Na2Ga2GeS6 exhibits a bandgap of around 3.29 eV. EuGa2Te4 possesses a bandgap of approximately 1.1 eV. Another example is GaP0.5As0.5, with a bandgap of 2.03 eV. CuAl0.5Ga0.5O2 has a 2.84 eV bandgap. The bandgap of In0.82Ga0.18As is around 0.54 eV. Another example is Ga2.25As0.75Se2.25, with a bandgap of 1.7 eV.